Cs2Au2I6 is a semiconductor. Its band gap is about 1.31 eV. CsSnIBr2 is a semiconductor whose band gap is around 1.65 eV. The band gap of Cs2SnI0.43Cl5.57 is 3.32 eV. Another example is Cs2NaScI6, with a band gap of approximately 3.1 eV. Hg3Te2I2 (Eg = 1.93 eV) is a semiconductor. With a band gap of 3.29 eV, holmium chromite (HoCrO3) is a wide-gap material. Holmium is a metallic conductor, and has no band gap. Ho(FeGe)2 is a metallic conductor, and has no band gap. Consider Cu3HoS3, which has a band gap of 1.65 eV. Holmia (Ho2O3) exhibits a band gap of 5.3 eV.